Values from experiment

PrRu4Sb12 (Im-3) | measured | unit cell a = 9.27 Å
CuH5C2O4Cl (P21/c, 100 K) | measured | unit cell 10.40 Å³ per atom
C6Cl2N2S4 (P21/c, 293 K) | measured | unit cell a = 3.85 Å, b = 7.958 Å, c = 15.528 Å
Ba3P2O8 (R-3m, 300 K) | measured | unit cell a = 5.602 Å, c = 20.988 Å, 14.63 Å³ per atom
Ce2O2CN2 (P-3m1, powder) | measured | unit cell a = 3.944 Å
H5C4NO2 (Pbca, 135 K) | measured | unit cell a = 7.366 Å, b = 9.55 Å, c = 12.85 Å, 9.42 Å³ per atom
Li3U7P5O35 (P-421m) | measured | unit cell a = 9.931 Å, c = 14.574 Å, 14.37 Å³ per atom
Ba0.91Sr1.81Ca0.04Pb0.05Na0.02K0.01Mn2.04Si4.06O14 (C2, 295 K) | measured | unit cell a = 14.6 Å, b = 7.759 Å